The bandgap is 2.02 eV in CdP2, against 0.56 eV in InAs0.81P0.19.

How wide is the bandgap in GaP0.8As0.2? It's 2.2 eV.

The valence and conduction bands of Rb4GeP4S12 are separated by around 3.0 eV.

How wide is the bandgap in InPS4? It's approximately 3.44 eV.

LiZnP ($E_g$ = 2.04 eV) is a semiconductor.

What is the bandgap of Rb4Pb(PSe4)2? It is 2.22 eV.

CdGeP2 possesses a bandgap of 1.8 eV.

Pb2P2Se6 is characterized by a bandgap of about 1.88 eV.

The bandgap of PRuTi is 0 eV, as it is metallic.